iron sulfarsenide
Band gap: 0.78 eV

KHfCuS3
Band gap: 1.7 eV